Measured properties

When CaFe2As1.75P0.25 (I4/mmm) is measured, the unit cell is a = 3.9 Å. When Ta (P42/mnm, powder) is measured, the unit cell is a = 10.18 Å, c = 5.31 Å. Researchers measured La2Zr2O7 (Fd-3m) and found that its unit cell is a = 10.82 Å. When RbTbSe2 (R-3m, 153 K) is measured, the unit cell is a = 4.22 Å, c = 23.63 Å. When KCoH3C3O6 (P6322, 110 K) is measured, the unit cell is a = 7 Å, c = 8.47 Å, 12.8 Å³ per atom. When Nd0.4Sm0.4Eu0.4Gd0.4Er0.4Zr2O7 (Fd-3m, pyrochlore) is measured, the unit cell is a = 10.57 Å. When HfB4Ir3 (P63/m) is measured, the unit cell is a = 7.55 Å, c = 3.49 Å, 10.8 Å³ per atom. When Rb4Zr3Te16 (C2/c, 293 K) is measured, the unit cell is 35.6 Å³ per atom. Researchers measured DyAgGe (P-62m) and found that its unit cell is a = 7.11 Å, c = 4.2 Å, 20.4 Å³ per atom. When Cu3Ni (Fm-3m) is measured, the unit cell is a = 3.59 Å. When NaB6S4Br6O8 (P21/c, 160 K) is measured, the unit cell is 20.0 Å³ per atom. When NdTa7O19 (P-6c2, 100 K) is measured, the unit cell is a = 6.21 Å, c = 19.94 Å.